What is the band gap of Ti2In5? It has none, as it is a metal. Gd2Ti2S2O5's band gap is 1.88 eV. What is the band gap of Ti75Nb25? It has none, as it is a metal. With a band gap of approximately 3.01 eV, K0.5Bi0.5TiO3 is a wide-gap material. The accepted value for the band gap of MgTi2(PO5)2 is around 3.37 eV. Eg(Ti0.99Sn0.01O2) = 3.32 eV. The band gap of FeTi is 0 eV, as it is metallic. Ca2.5Sr0.5Ti2O7 has a band gap of around 3.9 eV. Take the band gap of TiO2 (rutile) to be 3.0 eV. Calcium titanate (CaTiO3) is a wide-gap material whose band gap is approximately 3.5 eV.